Consider Gd2InSbO7, which has a band gap of around 2.9 eV. Consider CoGa2O4, which has a band gap of 3.55 eV. What is the band gap of Bi2Fe4O9? It is 2.1 eV. NaInO2 has a band gap of 3.9 eV. The accepted value for the band gap of GdBi2ClO4 is 2.34 eV. What is the band gap of SrBi2O6? It is 1.93 eV.